The band gap is 2.57 eV for PbGeS₃, 3.2 eV for PGO (Pb₅Ge₃O₁₁), 0.24 eV for Pb0.97Sn0.03Se, 2.8 eV for SnPbO₃, 0.27 eV for lead selenide and 4.32 eV for K₂Pb₃C₃O₉F₂.